In the laboratory, InN (P63mc, along c, 300 K) shows a linear thermal expansion coefficient of 2.751 10⁻⁶/K.
In the laboratory, KGd(WO4)2 (C2/c, powder, 298 to 773 K) shows a linear thermal expansion coefficient of 12.4 10⁻⁶/K.
According to lab measurements, LuBO3 (R-3c, powder, in the basal plane, 293 K) has a linear thermal expansion coefficient of -0.33 10⁻⁶/K.
According to lab measurements, PbF2 (Fm-3m, 295 K) has a linear thermal expansion coefficient of 25.4 10⁻⁶/K.